Table 2. Band gap of some solids
Material	$E_g$ (eV)
Gd₂SeO₂	3.6
CuGa₃Se₅	1.82